Band-gap energy
- CeFeGe3: 0 eV
- FeS: 0.1 eV
- FeSi2: 0.85 eV
- La(FeP)2: 0 eV
- FeNb2O6: 2.08 eV
- FeSe2: 0.9 eV